What is the bandgap of CeMg2Cu9? It has none, as it is a metal. Mg2CoH5 is known to have a bandgap of 2.0 eV. What is the bandgap of Mg? It has none, as it is a metal. What is the bandgap of MgMo6S8? It has none, as it is a metal. The bandgap in MgTiO3 amounts to about 3.7 eV. Mg3P2's bandgap is 1.6 eV. MgSiN2 exhibits a bandgap of 5.6 eV. MgTa2O6 is a wide-gap material whose bandgap is around 4.28 eV. LiMgBi is known to have a bandgap of 0.4 eV. The valence and conduction bands of Cd0.45Mg0.55Se are separated by 2.82 eV.